| Material | Eg (eV) |
|---|---|
| Zn0.83Cd0.17Se | 2.49 |
| Cd3Mg | 0 |
| Cd2P3Cl | 1.87 |
| CdMoTeO6 | 3.59 |
| Cd(SbO3)2 | 3.48 |
| CdGeP2 | 1.8 |